CsCuZrS₃
Energy gap: 1.42 eV

OsZr
Energy gap: 0 eV

Ti0.75Zr0.25
Energy gap: 0 eV

zirconium
Energy gap: 0 eV